RbVO₃ is a wide-gap material whose gap is around 3.1 eV.

The gap is 3.3 eV in Rb₂Te, against 2.29 eV in Rb2SnBr5.5I0.5.

RbBe₂BO₃F₂ is an insulator. Its gap is about 8.18 eV.